Table 6. Bandgap of some solids
Material	$E_g$ (eV)
Li₂Nd₂Ti₃O₁₀	3.65
EuNbO₄	4.73